Forbidden gap
- K2Hg6S7: 1.51 eV
- Hg2GeTe4: 0.4 eV